{"formula": "InAs (F-43m, 295 K)", "source": "lab-measured", "electron mobility [cm²/(V s)]": 33000}